Another example is PbFe₂Te₄, with a band gap of about 0.55 eV.

PbSb is a metal, with no band gap.

PbBr₂ is known to have a band gap of 4.23 eV.

How wide is the band gap in CsPbBr1.8Cl1.2? It's 2.53 eV.